With a bandgap of 1.2 eV, IrSi₃As₃ is a semiconductor. Ruthenium monosilicide ($E_g$ = 0.26 eV) is a narrow-gap material. The bandgap of CoNb₄Si is 0 eV, as it is metallic. The bandgap of IrSiY is 0 eV, as it is metallic.